formula	highest zone-centre phonon (lab-measured) [cm⁻¹]
LuPO4 (I41/amd, 295 K)	1067
ZnMoO4 (P2/c, powder)	878
Na2La2Ti3O10 (I4/mmm, powder)	902
Cs3Bi2Br9 (P-3m1, vacancy-ordered layered perovskite, 300 K)	190
CuAlO2 (R-3m, powder, delafossite)	767
NbCu3S4 (P-43m)	440
Ba2NiUO6 (Fm-3m, powder)	743
LaAlSi (I41md, body-centered tetragonal, LaPtGe-type, 300 K)	422
GaSe (R3m, 3-layer polytype, nanostructure)	307.8
Cs3Sb2Br9 (P-3m1, powder, trigonal layered halide perovskite)	210.9
LiSr3Fe(CN)3 (P63/m)	1581
LiF (Fm-3m, film)	306
PbS (Fm-3m, at 300 K)	65
SrCrO4 (P21/c)	970
Ba0.2Sr0.8TiO3 (R3m, 10 K)	541
Sr2Fe0.75Ni0.25TeO6 (C2/m)	752
Bi4Te3 (R-3m, film, 50 nm)	132.2
CaC2 (I4/mmm, powder)	1860
SnO2 (P42/mnm)	781
CaSe (Fm-3m)	168
BaWO4 (I41/a)	925
SmAsO4 (I41/amd)	879
C2H5F6N2Sb (P21/c, 77 K)	3336
AgInTe2 (I-42d)	168